Take the band gap of CuGa3Se5 to be 1.82 eV. The band gap is 3.0 eV in CuI, against 1.26 eV in Cu2GeS1.2Se1.8. Cu2PHO5's band gap is approximately 3.2 eV. Cu3Au is a metallic conductor, and has no band gap. Mg2Cu is a metal ($E_g$ = 0 eV). How wide is the band gap in LaGdCuO4? It's about 1.8 eV. SrScCuS3 is characterized by a band gap of 2.24 eV. The band gap of Cu3TbS3 is 1.62 eV. YbCu2Ge2 is metallic, so its band gap is 0 eV.